Experimental results

Experiment gives SnTe (Fm-3m, film, 295 K) a unit cell of a = 6.315 Å.

Experiment gives C10H8N2O3S (P-1, 293 K) a unit cell of 9.97 Å³ per atom.

Experiments find that Fe2B2O5 (P-1) has a unit cell of a = 3.231 Å, b = 6.157 Å, c = 9.355 Å.

Experiments find that ZrI2 (P21/m) has a unit cell of a = 6.821 Å, b = 3.741 Å, c = 14.937 Å.

Experiment gives Gd2SO2 (P-3m1, 293 K) a unit cell of a = 3.853 Å, c = 6.666 Å, 17.15 Å³ per atom.

Experiment gives ZrSi (Cmcm) a unit cell of a = 3.764 Å, b = 9.917 Å, c = 3.748 Å, 17.49 Å³ per atom.

Experiment gives Fe4H12C4S3N8O7 (P-1, 293 K) a unit cell of 12.63 Å³ per atom.

Experiment gives NiCO3 (R-3c, powder, calcite structure, 300 K) a unit cell of a = 4.602 Å, c = 14.729 Å.

Experiments find that Cu3Sn (Cmcm, 293 K) has a unit cell of a = 5.518 Å, b = 38.234 Å, c = 4.333 Å, 14.28 Å³ per atom.

Experiment gives Ba3V4O13 (C2/c, powder) a unit cell of a = 16.107 Å, b = 8.949 Å, c = 10.171 Å.

Experiments find that AlBiBr6 (P-1) has a unit cell of 33.22 Å³ per atom.

Experiments find that YbZn2As2 (P-3m1, powder) has a unit cell of a = 4.16 Å.

Experiment gives Cr1.5Pt4.5P (P4/mmm, powder, tetragonal 1-5-1 layered structure) a unit cell of a = 3.892 Å, c = 6.856 Å.

Experiment gives GeTe (R3m, 300 K) a unit cell of a = 4.173 Å, c = 10.691 Å.

Experiment gives NbSb2 (C2/m, powder) a unit cell of a = 10.23 Å, b = 3.63 Å, c = 8.33 Å.

Experiment gives CoFeCrGe (F-43m, polycrystal) a unit cell of a = 5.771 Å.